What is the bandgap of cysteine? It is about 4.68 eV. La2C2I2 is a metal (E_g = 0 eV). Yttrium hypocarbide (Y2C) is a metal (E_g = 0 eV). MgNi3C has a bandgap of 0 eV. It is a metal.